formula & method & unit cell \\
\hline
Cu2GeSe3 (Cc, 293 K) & experiment & a = 6.77 Å, b = 11.86 Å, c = 6.77 Å \\
LiInSe2 (Pna21, powder) & experiment & a = 7.2 Å \\
U2Co3O8 (Pmn21) & experiment & a = 6.15 Å, b = 5.11 Å, c = 10.3 Å, 12.4 Å³ per atom \\
Cu2Sb (P4/nmm) & experiment & a = 4 Å, c = 6.1 Å, 16.3 Å³ per atom \\
PuRh3C0.7 (Pm-3m) & experiment & a = 4.09 Å \\
DyH10C4O8F (P21/c, 293 K) & experiment & 9.4 Å³ per atom \\
CeTe1.85 (P4/nmm) & experiment & a = 4.47 Å \\
K0.4Na0.4Bi0.2Nb0.8Zn0.1Ti0.1O3 (Pm-3m, cubic perovskite, 300 K) & experiment & a = 3.99 Å \\
K2TiSi3H2O10 (P212121, 293 K) & experiment & a = 7.15 Å, b = 9.94 Å, c = 12.95 Å, 12.8 Å³ per atom \\
C10H8Br2HgN2 (Cmmm, 296 K) & experiment & a = 11.69 Å, b = 12.56 Å, c = 3.94 Å, 12.6 Å³ per atom \\
MnCdTe2 (F-43m) & experiment & a = 6.42 Å \\
TiGaNi (P-62m) & experiment & a = 6.8 Å, c = 3.17 Å, 14.1 Å³ per atom \\
SrO2 (I4/mmm) & experiment & a = 3.55 Å, c = 6.55 Å, 13.8 Å³ per atom \\
SrV3O7 (Pmmn, 275 K) & experiment & a = 5.3 Å, b = 10.53 Å, c = 5.31 Å, 13.5 Å³ per atom \\
Mo0.847Zr0.035B2 (P6/mmm) & experiment & a = 3.05 Å, c = 3.16 Å \\
Na2NiCoF7 (Imma, powder) & experiment & a = 7.2 Å, b = 10.24 Å, c = 7.4 Å \\
Ho2Te4SO14 (P-1, 100 K) & experiment & 14.2 Å³ per atom \\
CuP2(HO)4 (P21/c, 270 K) & experiment & a = 7.22 Å, b = 5.35 Å, c = 6.25 Å \\
Cs2CuCl2.2Br1.8 (I4/mmm) & experiment & a = 5.27 Å, c = 16.73 Å \\
H5C4BrN2O (P-1, 293 K) & experiment & 11.5 Å³ per atom \\
SbSBr (Pnma) & experiment & a = 8.2 Å, b = 3.95 Å, c = 9.7 Å, 26.2 Å³ per atom \\
MoNbV (Im-3m) & experiment & a = 3.16 Å \\
NbFe2Zn20 (Fd-3m) & experiment & a = 13.88 Å \\
Ba3Si6(NO6)2 (P-3) & experiment & a = 7.52 Å, c = 6.47 Å \\